For PbBi₄Te₇, the bandgap is 0.2 eV.

With a bandgap of about 1.53 eV, Cd0.9716Zn0.0284Te is a semiconductor.